Nd2SO2 is known to have a gap of approximately 4.28 eV. It takes about 4.6 eV to lift an electron across the gap of Nd2O3. Nb3P has no gap: it is a metal. What is the gap of NbB? It has none, as it is a metal. FeNb2O6 has a gap of 2.08 eV. What is the gap of Sr2YNbO6? It is approximately 3.9 eV.